The accepted value for the bandgap of Ba1.25Sr0.75ZnWO6 is around 3.34 eV. Mg3(VO4)2 is a wide-gap material. Its bandgap is 3.85 eV.